KV₃O₈ is a semiconductor whose gap is 1.91 eV. Another example is KZn₂BO₃Br₂, with a gap of 5.93 eV.